The band gap is 0 eV for EuNi2P2, 0.13 eV for CeFe4P12, 1.0 eV for CdP4 and 2.2 eV for CuPS3.